composition & method & unit cell \\
\hline
K2ThN6O18 (P-3, 110 K) & experiment & a = 13.606 Å, c = 6.641 Å, 13.14 Å³ per atom \\
K2OsBr6 (Fm-3m) & experiment & a = 10.3 Å, 30.35 Å³ per atom \\
CsAuSe3 (C2/c) & experiment & 31.67 Å³ per atom \\
Dy2Zn17 (R-3m) & experiment & a = 8.966 Å, c = 13.134 Å \\